The valence and conduction bands of Sr2SnS5 are separated by 2.38 eV.

What is the forbidden gap of Sr1.31Pb0.69GeSe4? It is 1.65 eV.

KSr4B3O9's forbidden gap is 3.91 eV.

SrS has a wider forbidden gap (4.1 eV) than K2SrTa2O7 (3.8 eV).

Sr2NiWO6 has a forbidden gap of 3.17 eV.